UPt2Sn has no band gap: it is a metal.

What is the band gap of UTeO? It has none, as it is a metal.